Task: give the experimental result for URhGa (P-62m, 1.8 K).
Answer: saturation moment per atom 0.39 μB